Mg2PN3 is characterized by a bandgap of 5.0 eV.

Magnesium metal (Mg) is a metal, with no bandgap.